Laboratory data

Experiment gives Si4MoPt3 (Pnma, 293 K) a unit cell of a = 5.512 Å, b = 3.495 Å, c = 24.309 Å, 14.63 Å³ per atom.
Experiment gives SnO2 (P42/mnm) a unit cell of a = 4.737 Å, c = 3.186 Å, 11.92 Å³ per atom.
Experiment gives Lu(SiOs)2 (I4/mmm) a unit cell of a = 4.12 Å, c = 9.573 Å.
Experiments find that Rb2PS3 (P21/c) has a unit cell of a = 13.538 Å, b = 12.31 Å, c = 8.751 Å.
Experiment gives CaMn7O12 (R-3, powder, 295 K) a unit cell of a = 10.458 Å, c = 6.342 Å.
Experiment gives ThCu2Ge2 (I4/mmm, powder) a unit cell of a = 4.152 Å, c = 10.14 Å.
Experiments find that Ni0.91Mo0.09 (Fm-3m) has a unit cell of a = 3.565 Å.
Experiments find that LuCoO3 (Pnma) has a unit cell of a = 5.416 Å, b = 7.294 Å, c = 5.067 Å, 10.01 Å³ per atom.
Experiment gives CaB2H13N3 (P21/c, 298 K) a unit cell of 8.99 Å³ per atom.
Experiment gives NiSe2 (Pa-3) a unit cell of a = 5.963 Å, 17.67 Å³ per atom.
Experiments find that KNdTe2 (R-3m) has a unit cell of a = 4.578 Å, c = 24.439 Å, 36.97 Å³ per atom.
Experiments find that C10H4Cl5NO2S (P-1, 293.5 K) has a unit cell of a = 6.65 Å, b = 10.787 Å, c = 10.857 Å.